HfS0.51Se1.49
Bandgap: 1.35 eV

SnS1.74Se0.26
Bandgap: 1.92 eV